Forbidden gap
- SrB₄O₇: 10.33 eV
- YTaN₂O: 2.1 eV